{"formula": "Ba2PrRuO6 (P21/c, powder, for Ru, 7 K)", "source": "measured", "ordered moment [μB]": 2}